The conduction band of Na₂Ta₄O₁₁ lies approximately 4.3 eV above its valence band.

Consider NaNO₂, which has a band gap of approximately 3.14 eV.

Hg₄Na is a metallic conductor, and has no band gap.

NaGe₃P₃ is a semiconductor whose band gap is approximately 2.06 eV.

NaCl possesses a band gap of 8.7 eV.

Take the band gap of NaNbO₃ to be about 3.4 eV.